It takes approximately 0.9 eV to lift an electron across the band gap of iridium disulfide. Ge10Ir4Y5 is a metallic conductor, and has no band gap. LiGa2Ir is a metal, with no band gap. For Sr2CeIrO6, the band gap is 0.3 eV. Ir3Th is a metallic conductor, and has no band gap. What is the band gap of IrCr3? It has none, as it is a metal. Sn4Ir is a metal (E_g = 0 eV). CaIr2 is metallic, so its band gap is 0 eV. LaIr2Si2 is a metal (E_g = 0 eV). Ge5Ir3La2 is a metallic conductor, and has no band gap.